CaPd2P2
Band gap: 0 eV

NbP
Band gap: 0 eV